ZnIn2S4 (hexagonal) exhibits a band gap of 2.29 eV.

Ga0.938In0.062As0.059Sb0.941 is a semiconductor whose band gap is around 0.64 eV.

The band gap in LiIn(IO3)4 amounts to around 4.27 eV.

Hg5In2Te8 is characterized by a band gap of 0.7 eV.

Ba2GdInSe5 (E_g = 2.24 eV) is a semiconductor.

The band gap of lithium indium selenide (LiInSe2) is 2.86 eV.

Indium(II) sulfide (InS) and Ba3Sc0.5In1.5O5Cu2S2 have band gaps of 1.9 and 2.09 eV, respectively.

Another example is Ga1.8In0.2O3, with a band gap of 4.36 eV.

It takes 0.94 eV to lift an electron across the band gap of AgInSnSe4.